## C24H12 (P21/c, 298.15 K)
Experimental results
heat capacity: 313.8 J/(mol K)